| Crystal | E_g (eV) |
|---|---|
| UN | 0 |
| CaZn2N2 | 1.9 |